Energy gap
- CdBr2: 4.5 eV
- Hg0.316Cd0.684Se: 1.03 eV
- CdGa2S4: 3.44 eV
- Cu2CdGeS0.8Se3.2: 1.45 eV
- CdSe0.4Te0.6: 1.4 eV
- CdP2: 2.02 eV